| Material | Eg (eV) |
|---|---|
| InCuSeS | 1.2 |
| Na2ZnSe2 | 2.9 |
| SnS1.7Se0.3 | 1.87 |
| GeSe | 1.16 |